Table 3. Band-gap energy of some solids
Material	Eg (eV)
VO₂	0.65
V₂O₅	2.24
Ti0.875V0.125O2	2.59
ScV0.2P0.8O4	4.18
V₆O₁₃	0.12
Sr₄V₂(Se₂O₇)₃	2.66
Lu0.5Tm0.5VO4	3.66
PbVO₃Cl	2.25
V₃Ni	0
Cd₂BiVO₆	2.78